Consider Na₃InP₂, which has an energy gap of 1.37 eV.

CuPS₃ has a 2.2 eV energy gap.

WP₂ has no energy gap: it is a metal.

The energy gap in CoP₃ amounts to around 0.43 eV.

The valence and conduction bands of SrCd₂P₂ are separated by around 1.29 eV.

Rb₃Ti₃P₅O₂₀ is a wide-gap material. Its energy gap is 3.54 eV.

Rb₂AgPS₄ is a semiconductor. Its energy gap is around 2.6 eV.

ThP is a metallic conductor, and has no energy gap.

The accepted value for the energy gap of InAs0.66P0.34 is around 0.7 eV.

CeFe₄P₁₂ is characterized by an energy gap of about 0.13 eV.